Values from experiment

- Ag (Fm-3m): Pressure needed to raise the melting temperature of silver by one kelvin, dP/dTm (positive: the melting point rises with pressure), from a linear fit between ambient pressure and 2 kbar of argon, corrected for the effect of pressure on the thermocouple: value (experimental) 165.4 bar/K